## ScN (Fm-3m, film): Approximate position of the disorder-activated one-phonon acoustic Raman peak of rocksalt Sc0.81Ti0.19N (19% of Sc replaced by Ti); it rises with Ti content, to 310 cm-1 at 88% Ti
Lab-measured results
value: 200 cm-1

## YInO3 (P63cm, powder, 285 K): Axial zero-field splitting D (single-ion magnetic anisotropy) of the high-spin S = 5/2 Fe3+ dopant replacing 10% of In in hexagonal YInO3, at 285 K; H = D[Sz^2 - S(S+1)/3], so negative D means an easy axis with mS = +-5/2 lowest
Lab-measured results
value: -1.052 cm-1

## ZrN (Fm-3m): Frequency of the upper (longitudinal) acoustic peak in the density-of-states-like Raman spectrum of ZrN compressed to 27 GPa, up from 232 cm-1 at 0.2 GPa (no pressure medium)
Lab-measured results
value: 250 cm-1

## InAs (F-43m, film, 80 K): Approximate frequency of the InAs-like LO phonon in InAs1-xNx with x = 0.83%, coherently strained on InAs, at 80 K (down from 242 cm-1 in N-free InAs, through both strain and alloying)
Lab-measured results
value: 240 cm-1

## BaTiO3 (P4mm, film, 295 K): Frequency of the A1(TO3) phonon of tetragonal BaTiO3 under 2.2% compressive biaxial strain (-2.2%, tensile positive) in the (001) plane, normal to the polar axis; it is raised from 522 cm-1 in the unstrained bulk crystal
Lab-measured results
value: 540 cm-1

## TaTe4 (P4/mcc, 295 K): Approximate frequency of the Ta-like high-frequency Eg Raman mode in mixed Ta1-xNbxTe4 (x = 0.2 to 0.6) at room temperature; two-mode behaviour: it stays pinned near the TaTe4 value (174.6 cm-1), weakens as Nb is added and vanishes for x above 0.6
Lab-measured results
value: 170 cm-1

## BaF2 (Fm-3m, 300 K): Frequency of the higher of the two Raman modes of the Ni2In-type P63/mmc phase of BaF2, at 15.5 GPa and 300 K (the fluorite phase's single Raman mode is at 240.9 cm-1 at 1 bar)
Lab-measured results
value: 379.6 cm-1

## S (R-3, polycrystal, 295 K): Raman frequency of the A1g ring-bending mode of rhombohedral S6 compressed to 8.3 GPa at room temperature (267 cm-1 at ambient pressure in earlier work)
Lab-measured results
value: 285.8 cm-1

## CrI3 (R-3, film, 1 layer): Spin-wave gap of monolayer CrI3 (zone-centre acoustic magnon energy extrapolated to zero field), set by the magnetic anisotropy with easy axis out of plane; about 2.4 cm-1 (0.3 meV), against about 2.8 cm-1 for the bulk crystal in the same work
Lab-measured results
value: 2.4 cm-1

## AgTe3I (Pmna, 295 K): Wavenumber of the upper of two Se-Te ring-stretching Raman bands that appear at room temperature when one third of the Te is replaced by Se (AgISeTe2); it is absent in pure AgTe3I
Lab-measured results
value: 221 cm-1

## Ba2LaNbO6 (C2/m, powder, 83 K): Energy of the Mn4+ 2E -> 4A2 emission (height of the dopant's 2E excited level above its 4A2 ground state, not a band gap) in Ba2LaNbO6 with 1% Mn on the Nb site, at 83 K
Lab-measured results
value: 15120 cm-1

## S (R-3, 295 K): Raman frequency of the A1g ring-bending mode of rhombohedral S6 compressed to 7.9 GPa at room temperature (267 cm-1 at ambient pressure)
Lab-measured results
value: 288.2 cm-1